The gap is 5.96 eV in Sr3MgSi2O8, against 1.29 eV in SrCd2P2.

SrS is a wide-gap material. Its gap is 4.1 eV.

How wide is the gap in SrIn2O4? It's 3.6 eV.

Eg(SrFBiS2) = 1.07 eV.

Consider SrO, which has a gap of around 5.8 eV.